CdCr2S4's bandgap is 1.6 eV. BaCrO4 (Eg = 2.63 eV) is a semiconductor. Cr7C3 is a metallic conductor, and has no bandgap. For SrCr2As2, the bandgap is zero. Take the bandgap of Bi2CrO6 to be about 2.05 eV. ZnCr2Se4 possesses a bandgap of 1.28 eV.